Cs₂AgF₄
Band-gap energy: 2.2 eV

Cs₂BiAgCl₆
Band-gap energy: 2.77 eV

Ag₂SrSiS₄
Band-gap energy: 2.08 eV

K₃AgSn₃Se₈
Band-gap energy: 1.8 eV

UAgCu₄
Band-gap energy: 0 eV

AgFeSe₂
Band-gap energy: 0.23 eV